Molybdenum diarsenide has a band gap of 0 eV. It is a metal. LaZnAsO is a semiconductor whose band gap is 1.5 eV. GaAs0.6P0.4 is a semiconductor whose band gap is 1.91 eV. For BaCr2As2, the band gap is zero.